Table 2. Band gap of some solids
Material	E_g (eV)
EuAuIn	0
Pb₂Ti₄O₉F₂	3.0
thorium nitride fluoride	3.0
aluminum fluoride (AlF₃)	11.0
Bi₇O₅F₁₁	4.05
calcium difluoride	12.0
Sn₃PO₄F₃	4.31
CF0.5	2.2
gallium trifluoride (GaF₃)	9.8
LaSeF (P4/nmm)	2.2